Sr₄V₂(Se₂O₇)₃ has a band gap of about 2.66 eV.

Take the band gap of YbSe to be approximately 1.35 eV.

The accepted value for the band gap of SnSe is 0.9 eV.

The band gap in GePb₄Se₅ amounts to 0.35 eV.

PbBi₂Se₄ has a band gap of about 0.32 eV.

With a band gap of approximately 0.33 eV, PbTe0.5Se0.35S0.15 is a narrow-gap material.